Band gap
- Y2Fe14B: 0 eV
- Ca2BN2Cl: 3.99 eV
- Mn2B: 0 eV
- SiB3: 2.0 eV